How wide is the gap in Bi2Te1.6S1.4? It's around 0.2 eV. Pb9Sb22S42 is a semiconductor. Its gap is 1.48 eV.